$E_g$(C (diamond)) = 5.47 eV.

Consider Gd2CCl2, which has a band gap of about 0.39 eV.